{"formula": "SrCaSi (Pnma)", "source": "experimental", "unit cell": "a = 8.108 Å, b = 4.944 Å, c = 9.17 Å, 30.63 Å³ per atom"}
{"formula": "ZnPH7C2NO3 (P21/c, 293 K)", "source": "experimental", "unit cell": "9.36 Å³ per atom"}
{"formula": "MnCO3 (R-3c)", "source": "experimental", "unit cell": "a = 4.772 Å, c = 15.637 Å, 10.28 Å³ per atom"}
{"formula": "C6BrF4 (P21/c, 100 K)", "source": "experimental", "unit cell": "14.15 Å³ per atom"}
{"formula": "HoPd2Pb (Fm-3m)", "source": "experimental", "unit cell": "a = 6.75 Å"}
{"formula": "CsLiSO4 (Pnma)", "source": "experimental", "unit cell": "a = 8.82 Å, b = 5.456 Å, c = 9.456 Å, 16.25 Å³ per atom"}
{"formula": "Mg2Si (Fm-3m)", "source": "experimental", "unit cell": "a = 6.338 Å, 21.22 Å³ per atom"}
{"formula": "La0.9Y0.1Cu2 (P6/mmm, 300 K)", "source": "experimental", "unit cell": "a = 4.339 Å, c = 3.792 Å"}
{"formula": "NdFe3(BO3)4 (R32, trigonal huntite-type, hexagonal setting)", "source": "experimental", "unit cell": "a = 9.594 Å, c = 7.603 Å"}
{"formula": "Ca5P3O12F (P63/m)", "source": "experimental", "unit cell": "a = 9.381 Å, c = 6.887 Å, 12.50 Å³ per atom"}
{"formula": "GdInAu2 (Fm-3m)", "source": "experimental", "unit cell": "a = 6.94 Å"}
{"formula": "CsLiH4SO5 (Cm)", "source": "experimental", "unit cell": "12.84 Å³ per atom"}
{"formula": "NpTe (Fm-3m, 300 K)", "source": "experimental", "unit cell": "a = 6.198 Å"}
{"formula": "NiNb2O6 (Pbcn, powder, columbite, orthorhombic, Pbcn setting, 300 K)", "source": "experimental", "unit cell": "a = 14.023 Å, b = 5.677 Å, c = 5.018 Å"}
{"formula": "Yb2CdS4 (Fd-3m)", "source": "experimental", "unit cell": "a = 11.072 Å, 24.24 Å³ per atom"}
{"formula": "Cs2HfCl6 (Fm-3m, powder, 12 K)", "source": "experimental", "unit cell": "a = 10.299 Å"}
{"formula": "Fe2SiO4 (Pnma, powder, olivine, Pbnm setting, 10 K)", "source": "experimental", "unit cell": "a = 4.816 Å, b = 10.447 Å, c = 6.083 Å"}
{"formula": "Tl3AsS4 (Pnma)", "source": "experimental", "unit cell": "a = 8.894 Å, b = 10.855 Å, c = 9.079 Å, 27.39 Å³ per atom"}
{"formula": "Sr4Ti3O10 (I4/mmm, film, 50 nm)", "source": "experimental", "unit cell": "c = 28.24 Å"}
{"formula": "Pr2Fe2S2O3 (I4/mmm, powder)", "source": "experimental", "unit cell": "a = 4.009 Å"}
{"formula": "Pd0.42765Ag0.57235 (Fm-3m, film)", "source": "experimental", "unit cell": "a = 3.997 Å"}
{"formula": "S (R-3, 183 K)", "source": "experimental", "unit cell": "a = 10.766 Å, c = 4.225 Å, 23.56 Å³ per atom"}
{"formula": "CsFeI4 (P21/c)", "source": "experimental", "unit cell": "43.56 Å³ per atom"}
{"formula": "AuSe (C2/m)", "source": "experimental", "unit cell": "23.11 Å³ per atom"}